silicon diselenide
Band gap: 2.4 eV

Ba3Zn6(TeO6)(Si2O7)2
Band gap: 4.4 eV

W3Si
Band gap: 0 eV

platinum monosilicide
Band gap: 0 eV

Y5Si3
Band gap: 0 eV

La3Pd4Si4
Band gap: 0 eV